{"formula": "RbF (Fm-3m, 298 K)", "source": "measured", "Grüneisen parameter": 1.4}
{"formula": "La3S4 (I-43d, 295 K)", "source": "measured", "Grüneisen parameter": 1.32}
{"formula": "BaF2 (Fm-3m, 298 K)", "source": "measured", "Grüneisen parameter": 1.8}
{"formula": "Ti (P63/mmc, 295 K)", "source": "measured", "Grüneisen parameter": 1.15}